| Crystal | Eg (eV) |
|---|---|
| Ag2Ta4O11 | 3.9 |
| Ag3SbS3 | 1.8 |
| Cu0.2Ag0.8InTe2 | 0.93 |
| Ag2BiO3 | 1.25 |
| AgInSe2 | 1.23 |
| Ag2Te | 0.06 |
| AgInTe2 | 0.96 |
| AgLaSiS4 (P21/c) | 3.33 |
| Ag2CrO4 | 1.8 |
| AgHgAsS3 | 1.9 |